| Material | Eg (eV) |
|---|---|
| copper selenophosphate (Cu3PSe4) | 1.35 |
| Ta2Se | 0 |